The band gap is 1.93 eV for Hg3Te2I2 and 1.58 eV for Cd0.877Zn0.123Te.